As measured, Fe2BO4 (P21/c) is found to have a unit cell of 9.8 Å³ per atom.
As measured, K2WO8 (R-3c) is found to have a unit cell of a = 11.6 Å, c = 25.36 Å, 14.9 Å³ per atom.
SnCo3C (Pm-3m, powder, 298 K) was studied experimentally, and its unit cell equals a = 3.81 Å.
As measured, Y0.995Eu0.005OCl (P4/nmm, 300 K) is found to have a unit cell of a = 3.9 Å.
As measured, CdCu2SnSe4 (I-42m) is found to have a unit cell of a = 5.83 Å, c = 11.4 Å, 24.3 Å³ per atom.
In0.99Bi0.01 (I4/mmm, 78 K) was studied experimentally, and its unit cell equals c = 4.96 Å.
Li1.2Nb0.2Mn0.6O2 (Fm-3m, powder, cation-disordered rocksalt) was studied experimentally, and its unit cell equals a = 4.18 Å.
As measured, C11H9NOS2 (P21/c, 120 K) is found to have a unit cell of a = 4.94 Å, b = 20.05 Å, c = 10.78 Å.
H8C2BrN (C2/c) was studied experimentally, and its unit cell equals 10.5 Å³ per atom.
As measured, In2O3 (Ia-3) is found to have a unit cell of a = 10.14 Å, 13.0 Å³ per atom.
Rb3MnO3 (P21/c) was studied experimentally, and its unit cell equals a = 6.92 Å, b = 11.77 Å, c = 7.07 Å.
CuTe2 (Pa-3) was studied experimentally, and its unit cell equals a = 6.61 Å.